TiSiRu2 is characterized by a band gap of about 0.24 eV. What is the band gap of K2SiF6? It is 9.6 eV.